Li5GaSe4 exhibits a band gap of 3.2 eV.

Another example is LiBa2InS4, with a band gap of about 3.05 eV.

The accepted value for the band gap of LiTa3(Bi2O7)2 is 3.5 eV.

LiGaGe2Se6 is a semiconductor whose band gap is 2.64 eV.

LiMo6Se8 is a metal, with no band gap.

The band gap in LiZnP amounts to around 2.04 eV.